Band gap
- PbCrO4: 2.3 eV
- Sr0.25Pb1.75GeSe4: 1.45 eV
- KPb2Br5: 4.12 eV
- PbSe0.5Te0.5: 0.3 eV
- Pb7S2Br10: 2.0 eV
- Ca2Pb: 0.46 eV
- Pb3.0SBr1.2I2.8: 2.26 eV
- PbSeO4: 4.3 eV
- Pb0.4Ca0.3Sr0.3MoO4: 3.4 eV
- ScPd2Sn: 0 eV